| Material | E_g (eV) |
|---|---|
| silicon monophosphide (SiP) | 1.71 |
| MnP₄ (C2/c) | 0.28 |
| Ni₁₂P₅ | 0 |
| aluminium phosphide (AlP) | 2.45 |